Na2CaV4O12 is characterized by a band gap of about 2.92 eV. The accepted value for the band gap of Na0.35K0.65AsSe2 is 2.01 eV. Sodium antimonide (E_g = 1.1 eV) is a semiconductor. NaBiMo1.5W0.5O8 is known to have a band gap of 3.13 eV.